Some typical values of the gap are 0 eV for Pd2Sn, 2.49 eV for Ba2SnSe3F2, 1.71 eV for K2ZnSn2Se6, 1.08 eV for SnS, 1.05 eV for PbSnS2, 0.61 eV for Ge0.946Sn0.054, 1.5 eV for Ti(SnO2)2, 2.1 eV for CsSnBr2Cl, 1.82 eV for Cs2Sn0.5Ti0.5Br6 and 0 eV for SnMo6S8.